| Crystal | Band gap (eV) |
|---|---|
| LiNb0.94Ta0.06O3 | 3.87 |
| LiFeP₂O₇ | 2.58 |
| Lu₂SO₂ | 4.48 |
| Lu₂EuSe₄ | 1.7 |
| Lu₂O₃ | 5.5 |
| LuPO₄ | 8.27 |
| Ba₃Lu₄O₉ | 5.64 |
| LiLu(MoO₄)₂ | 3.58 |
| LuCu₂Si₂ | 0 |
| LuI₃ | 4.2 |